NbSn2 has no band gap: it is a metal.

Nb4Sn is a metallic conductor, and has no band gap.